Band gap
- LuH2: 0 eV
- LuMnO3: 1.1 eV
- LuBi: 0 eV
- LuNi4P2: 0 eV
- Ge10Lu5Rh4: 0 eV
- B4LuRu4: 0 eV